For MgGa₂Se₄ (I-4), $E_g$ = 2.96 eV. Consider KGaGeSe₄, which has a band gap of around 2.32 eV.